Experimental results

formula	value (lab-measured) [degC]
CuPt (R-3m): Order-disorder temperature of stoichiometric CuPt: L1_1 chemical order (alternating Cu and Pt (111) planes) below it, disordered fcc solid solution above it	815
TiPt (Pmma): Martensite finish temperature Mf (cubic B2 to orthorhombic B19, on cooling) of TiPt with 10% of the Ti replaced by Zr (Ti45Zr5Pt50); Zr lowers it from 1012 degC in undoped TiPt	840
AgSbS2 (C2/c, powder): Cation-ordering transition temperature (Ag/Sb-ordered monoclinic alpha to disordered cubic beta), by DTA on heating, with Cd at 2.9% of all atoms (2 Cd replacing Ag + Sb); lowered from 367 degC in Cd-free AgSbS2 (+/-5 degC)	311
LiTaO3 (R3c): Ferroelectric Curie temperature of congruent LiTaO3 doped with 5 mol% MgO (nominal, in the melt), up from 625.1 °C in the undoped congruent crystal	699.8
Co (Fm-3m, polycrystal): Ferromagnetic Curie temperature of fcc Co with 12.2% Cu in solid solution (weight or atomic per cent not stated); it falls to this value from that of pure Co as Cu is added	1065
BaTiO3 (Amm2, powder): Temperature of the ferroelectric orthorhombic (Amm2) to ferroelectric tetragonal transition with 10% of Ba replaced by Sr; lower than the 12 degC of undoped BaTiO3 in the same study	-5
MnO2 (Fd-3m, powder): Temperature of the exothermic DSC peak at which spinel λ-MnO2 (Fd-3m) converts irreversibly to rutile β-MnO2 on heating at 10 °C/min in air. It is a kinetic, rate-dependent temperature, not an equilibrium one; the heat release shows that rutile is lower in enthalpy than the spinel form	270
LiTaO3 (R3c, polycrystal): Ferroelectric Curie temperature of Li(1-3x)Mg(4x)Ta(1-x)O3 at x = 0.021 (0.084 Mg per formula, four Mg replacing three Li and one Ta); it rises with Mg from the roughly 660 °C quoted for undoped stoichiometric LiTaO3	696
MgMoN2 (P63/mmc, film): Heating temperature above which a metastable rocksalt MgMoN2 film, with no long-range Mg/Mo order, converts to the layered hexagonal phase with Mg and Mo ordered in alternating (0001) planes. This is a kinetic onset that also changes Mo from octahedral to trigonal-prismatic coordination, not an equilibrium order-disorder temperature	700
LaNbO4 (C2/c): Approximate temperature of the structural transition from monoclinic fergusonite (below) to tetragonal scheelite (above) in LaNbO4 with 1% of the La replaced by Ca	495
TiNi (P21/m): Temperature of the structural transition from martensite to cubic B2 austenite in Ti50Ni43Pd7, i.e. NiTi with 14% of the Ni replaced by Pd	66.2
VO2 (P42/mnm, nanostructure): Temperature of the structural (metal-insulator) transition between rutile VO2, stable above it, and the V-V dimerised monoclinic M1 phase, with 8.5% of the V replaced by Zr (68.6 degC undoped)	65.2